ZnSc2S2.8Se1.2 is a semiconductor with a band gap of about 1.83 eV. Indium sulphide is a semiconductor. Its band gap is about 2.0 eV. For nonacobalt octasulfide (Co₉S₈), the band gap is zero. Manganese disulfide (MnS₂) has a 2.0 eV band gap. Tl₃NbS₄ has a band gap of approximately 2.58 eV. The band gap of lead sulfide is 0.41 eV.